Band gap
- MgTe: 3.5 eV
- Pb3MgNb2O9: 3.41 eV
- Cu2MgSn3S8: 1.65 eV
- Cd0.56Mg0.44Se: 2.7 eV
- Mg2Si: 0.78 eV
- BaMgF4: 9.5 eV